Task: give the experimental result for C9H7NOS (P21/c, 296 K).
Answer: unit cell 10.3 Å³ per atom